The conduction band of LiH3(SeO3)2 lies around 4.9 eV above its valence band. The band gap of LGSe (LiGaSe2) is about 3.57 eV. Another example is Li0.5Ag0.5GaSe2, with a band gap of 2.2 eV. Lithium magnesium germanate exhibits a band gap of 5.47 eV. The band gap of Li2EuGeS4 is approximately 2.54 eV. For LiAg3(RuO3)2, $E_g$ = 0.1 eV. Li2CdSnS4 exhibits a band gap of about 3.26 eV. LBO has a 7.78 eV band gap. Li2CoSnS4 has a wider band gap (2.42 eV) than lithium nitride (Li3N) (2.2 eV).